Eg(Sr3.00N0.97O0.050Bi1.060) = 0.89 eV. SrRuO₃ is a metal, with no band gap.